compound	value (experimental) [1e-6 per K]
CrTe (P63/mmc, powder): Thermal expansion coefficient of the a axis, (1/a)(da/dT), in ferromagnetic CrTe just below the Curie temperature. Negative means that a grows on cooling as the spins order; above the transition it is +28e-6 per K, and ordering has no perceptible effect on c	-65